| Material | $E_g$ (eV) |
|---|---|
| Ce₇Ni₃ | 0 |
| EuNi₂P₂ | 0 |
| Ni₃Sn₄ | 0 |
| Cu0.8Ni0.2 | 0 |
| HfNi₂Sn | 0 |
| LaMgNi₄ | 0 |
| LaNi₁₂B₆ | 0 |
| Ni₂MnGa | 0 |
| NiPtSi | 0 |
| NpNiSi₂ | 0 |